Na₂Nb₄O₁₁
Bandgap: 3.6 eV

NaBa₄Ge₃S₁₀Cl
Bandgap: 3.49 eV

NaSnAs
Bandgap: 0.65 eV

NaOsO₃
Bandgap: 0.1 eV

Na₂ZnGe₂S₆
Bandgap: 3.25 eV

NaSnP
Bandgap: 0.95 eV

cesium sodium indium chloride (Cs₂NaInCl₆)
Bandgap: 4.9 eV

NaSn0.5Fe0.5S2
Bandgap: 1.5 eV

Cs₂NaScI₆
Bandgap: 3.1 eV

NaGe₃P₃
Bandgap: 2.06 eV